Laboratory data

Mn (I-43m, powder) was studied experimentally, and its bulk modulus equals 131 GPa.